Values from experiment

Sr2MnCu0.94SO3 (P4/nmm, for Mn, 4 K) | lab-measured | ordered moment 3.6 μB
Na2PrO3 (Fddd, powder, beta, orthorhombic hyperhoneycomb, for Pr, 1.4 K) | lab-measured | ordered moment 0.222 μB
CrPS4 (C2/m, give or take 0.1, at 3 K, by neutron diffraction, on a powder, for Cr) | lab-measured | ordered moment 2.8 μB
Fe3Se4 (C2/m, powder, monoclinic Cr3S4 type, for Fe, 4.2 K) | lab-measured | ordered moment 2.89 μB
Sr2Cr3As2O2 (I4/mmm, powder, for Cr) | lab-measured | ordered moment 2.68 μB
Ba2ErRuO6 (Fm-3m, powder, for Er, 10 K) | lab-measured | ordered moment 4.43 μB
MnSb2 (Pnnm, powder, for Mn, 4 K) | lab-measured | ordered moment 2.7 μB
UAlIr (P-62m, for U) | lab-measured | ordered moment 0.93 μB
FeRh (Pm-3m, in the antiferromagnetic phase, by neutron diffraction, for Fe) | lab-measured | ordered moment 3.3 μB
NaUO3 (Pnma, roughly, at a low temperature, by neutron diffraction, on a powder, for U) | lab-measured | ordered moment 0.2 μB
Ba0.9K0.1Fe2As2 (Fmmm, for Fe, 1.7 K) | lab-measured | ordered moment 0.741 μB
UBi2 (P4/nmm, for U) | lab-measured | ordered moment 2.1 μB
Li2NiW2O8 (P-1, powder, triclinic, for Ni, 1.5 K) | lab-measured | ordered moment 1.8 μB
Gd(CuSi)2 (I4/mmm, give or take 0.4, at 2 K, for Gd) | lab-measured | ordered moment 7.2 μB
EuO0.96 (Fm-3m, film, 5.2 nm, for Eu, 5 K) | lab-measured | ordered moment 6.99 μB
K2MnS2 (Ibam, orthorhombic K2MnS2 type, for Mn, 4 K) | lab-measured | ordered moment 2.279 μB